Ge2Zr has a band gap of 0 eV. It is a metal.

For Zr5Si3, the band gap is zero.

KZrCuSe3's band gap is 0.9 eV.

SiZr3 has a band gap of 0 eV. It is a metal.

BaHf0.64Zr0.36S3 has a 1.96 eV band gap.

ZrGeTe is a metal ($E_g$ = 0 eV).